Reported measurements

- USO6 (P21/c): unit cell (measured) 15.08 Å³ per atom
- N2H14ZnC6O2I4 (P-1, 293 K): unit cell (measured) 14.78 Å³ per atom
- Er2Si2O7 (P21/c): unit cell (measured) 12.69 Å³ per atom
- PdPtF6 (R-3): unit cell (measured) a = 5.038 Å, c = 14.316 Å, 13.11 Å³ per atom
- RbAu3Se2 (P-3m1): unit cell (measured) a = 6.112 Å
- Eu5Pb3 (I4/mcm): unit cell (measured) a = 13.184 Å, c = 6.214 Å, 33.75 Å³ per atom
- Na2Ti2Si2O9 (Pbcn): unit cell (measured) a = 8.713 Å, b = 5.233 Å, c = 14.487 Å, 11.01 Å³ per atom
- U2Ni2Sn (P4/mbm): unit cell (measured) c = 3.691 Å
- GdTaO4 (P2/c): unit cell (measured) c = 5.36 Å
- ZnSiPbO4 (Pna21): unit cell (measured) a = 8.244 Å, b = 18.963 Å, c = 5.06 Å, 14.13 Å³ per atom
- NdAsO4 (I41/a): unit cell (measured) c = 11.603 Å
- GeSe (Pnma, powder, orthorhombic layered alpha phase, Pnma setting): unit cell (measured) a = 10.84 Å
- C14H36I4N2Pb (P21/c, 296 K): unit cell (measured) 11.84 Å³ per atom
- C11H7 (P21): unit cell (measured) 9.80 Å³ per atom
- CeAl (Pm-3m): unit cell (measured) a = 3.85 Å
- PH6C2SN3O4 (Cc, 120 K): unit cell (measured) 10.65 Å³ per atom
- Re0.8Mo0.2 (P63/mmc): unit cell (measured) a = 2.771 Å, c = 4.486 Å
- NdBO3 (Pnma): unit cell (measured) a = 5.735 Å, b = 5.056 Å, c = 8.092 Å, 11.73 Å³ per atom
- TiFe2Sn (Fm-3m, polycrystal, 95.68% dense, 295 K): unit cell (measured) a = 6.062 Å
- TmPaO4 (Fm-3m): unit cell (measured) a = 5.339 Å
- TlSbP2Se6 (P21, powder, 293 K): unit cell (measured) b = 7.841 Å
- Sr4GaCN5 (P21/c, 150 K): unit cell (measured) 16.73 Å³ per atom
- EuGa2Se4 (Fddd): unit cell (measured) a = 12.736 Å, b = 21.336 Å, c = 21.579 Å, 26.18 Å³ per atom
- Sr2Cu(BO3)2 (P21/c): unit cell (measured) a = 5.707 Å, b = 8.796 Å, c = 6.027 Å